compound, source, value [Co fraction x of the Fe sites]
"BaFeO3 (Pm-3m, powder): Approximate Co fraction x in cubic perovskite BaFe1-xCoxO3 (about 2% of Fe replaced by Co) that is enough to turn the low-temperature helical spin order of undoped BaFeO3 into fully ferromagnetic order", measured, 0.02